Experimental results

formula, source, value [meV per % Ge]
"PbSe (Fm-3m, film, 295 K): Slope of the room-temperature band gap of Pb1-xGexSe with Ge content, up to 11% Ge, per 1% of Pb replaced by Ge (positive: the gap widens)", measured, 4